Reported measurements

Experiments find that Ta3Se12I (P4/mnc, 300 K) has a unit cell of a = 9.47 Å, c = 19.05 Å.

Experiments find that Sr0.8Ca0.2RuO3 (Pnma) has a unit cell of a = 5.53 Å, b = 7.83 Å, c = 5.54 Å.

Experiment gives DyTlPd (P-62m) a unit cell of a = 7.72 Å, c = 3.73 Å, 21.4 Å³ per atom.

Experiments find that CaSO4 (Cmcm) has a unit cell of a = 7 Å, b = 6.25 Å, c = 6.99 Å, 12.7 Å³ per atom.

Experiment gives SbSI (Pnma) a unit cell of a = 8.49 Å, b = 4.16 Å, c = 10.1 Å, 29.7 Å³ per atom.

Experiments find that BiOBr0.375I0.625 (P4/nmm) has a unit cell of a = 3.97 Å, c = 8.91 Å.

Experiments find that Tb0.98PdIn2.02 (I4mm) has a unit cell of a = 13.69 Å, c = 9.13 Å.

Experiments find that SrMnO3 (P63/mmc, powder, 4H hexagonal) has a unit cell of a = 5.45 Å, c = 9.08 Å.

Experiments find that NbN0.98 (Fm-3m, film) has a unit cell of a = 4.36 Å.

Experiments find that V0.67Pt0.33Se2 (P-3m1, film, 1 layer, 8 K) has a unit cell of a = 3.5 Å.

Experiment gives LiAlSiO4 (Pc) a unit cell of 11.7 Å³ per atom.

Experiments find that VOCl (P2/c, powder, monoclinic low-temperature phase, P112/n, monoclinic setting, 2 K) has a unit cell of a = 3.77 Å, b = 3.29 Å.

Experiment gives SrTeO3 (C2/c) a unit cell of 18.3 Å³ per atom.

Experiments find that Lu3Ru2In4 (P-6, powder) has a unit cell of a = 7.98 Å, c = 3.53 Å.

Experiments find that C2H6OSe (P-1, 173 K) has a unit cell of 10.1 Å³ per atom.

Experiments find that Ni2MnIn0.4Fe0.6 (I4/mmm, tetragonal, 300 K) has a unit cell of a = 4.26 Å, c = 5.78 Å.

Experiment gives Zn4B6SeO12 (I-43m, 120 K) a unit cell of a = 7.68 Å, 9.9 Å³ per atom.

Experiments find that Tb3ReO7 (C2/m, monoclinic polymorph, 300 K) has a unit cell of a = 12.5 Å, b = 5.66 Å, c = 8.54 Å.

Experiment gives Ru0.189Pt0.811 (Fm-3m) a unit cell of a = 3.9 Å.

Experiments find that C6H8F3NO2V (P-1, 93 K) has a unit cell of 9.3 Å³ per atom.

Experiments find that Co0.61Ru0.39Si (P213, 293 K) has a unit cell of a = 4.56 Å.

Experiment gives GaPH4O6 (Pbca) a unit cell of a = 8.62 Å, b = 9.76 Å, c = 9.93 Å, 8.7 Å³ per atom.

Experiments find that AsH3CNOF9 (P-1) has a unit cell of 11.3 Å³ per atom.

Experiments find that GdMnGe (Pnma) has a unit cell of a = 7.12 Å, b = 4.16 Å, c = 8.18 Å, 20.2 Å³ per atom.